compound & method & unit cell \\
\hline
SnSe (Pnma, film) & experiment & a = 11.54 Å \\
ZnRh2O4 (Fd-3m, powder) & experiment & a = 8.506 Å \\
C9H6FNO3S (P-1, 298 K) & experiment & a = 5.682 Å, b = 7.984 Å, c = 11.594 Å \\
FeP3H6O6 (R-3, 293 K) & experiment & a = 11.28 Å, c = 9.637 Å, 11.06 Å³ per atom \\
ZrPo (P63/mmc) & experiment & a = 4.031 Å, c = 6.907 Å \\
Li3N (P6/mmm) & experiment & a = 3.677 Å, c = 3.881 Å, 11.36 Å³ per atom \\
LaRuPO (P4/nmm, powder, tetragonal ZrCuSiAs type) & experiment & a = 4.048 Å, c = 8.41 Å \\
Ni12P5 (I4/m) & experiment & a = 8.646 Å, c = 5.07 Å, 11.15 Å³ per atom \\
TbAsO4 (I41/amd) & experiment & a = 7.09 Å, c = 6.32 Å \\
TiNbAlC (P63/mmc) & experiment & a = 3.079 Å, c = 13.807 Å \\
K5SnAs3 (P21/c, 293 K) & experiment & a = 9.219 Å \\
EuScCuS3 (Cmcm, powder) & experiment & a = 3.831 Å, b = 12.772 Å, c = 9.73 Å \\